Ni₃TeO₆ exhibits a band gap of 2.6 eV.

Ni0.5Zn0.5Fe2O4 is known to have a band gap of about 2.02 eV.

What is the band gap of ThNi₂Al₃? It has none, as it is a metal.

Ni₃Sn₄ is a metal, with no band gap.

Y₃Ni has no band gap: it is a metal.

The valence and conduction bands of Ta₂NiS₅ are separated by 0.27 eV.

FeNi₂Se₄ is metallic, so its band gap is 0 eV.

Ni₃Bi₂S₂ has a band gap of 0 eV. It is a metal.

SrNiSn₃ is metallic, so its band gap is 0 eV.

CeNi₂Ge₂ is metallic, so its band gap is 0 eV.